| Compound | $E_g$ (eV) |
|---|---|
| scandium(III) iodate | 4.52 |
| ScRh2 | 0 |